HgCr2S4
Bandgap: 1.4 eV

CrSBr
Bandgap: 1.5 eV

LaCrO3
Bandgap: 3.21 eV

Cr2N
Bandgap: 0 eV

Cr2O3
Bandgap: 3.4 eV

Cr2AlC
Bandgap: 0 eV

CrTe
Bandgap: 0 eV

CuSnCrS4
Bandgap: 0.9 eV

NdCrO3
Bandgap: 3.1 eV

CoCr2O4
Bandgap: 2.5 eV